Ir₃Si₅ and Al₄SiC₄ have band gaps of 1.2 and 2.5 eV, respectively. The accepted value for the band gap of MgSiAs₂ is 1.83 eV. What is the band gap of LaIrSi? It has none, as it is a metal. What is the band gap of GdPt₃Si? It has none, as it is a metal. Li₂In₂SiSe₆ possesses a band gap of approximately 2.54 eV. Tl₂SiSe₃ is a semiconductor whose band gap is around 2.1 eV. Nb₅Si₃ is a metal (Eg = 0 eV). Mg2Ge0.2Si0.8 is known to have a band gap of around 0.79 eV. The band gap of Ca₆SiGeO₂ is 0.84 eV.